Band gap
- Sr0.97La0.03TiO3: 3.12 eV
- La2Te3: 1.4 eV
- LaBe13: 0 eV
- RbLaTa2O7: 3.88 eV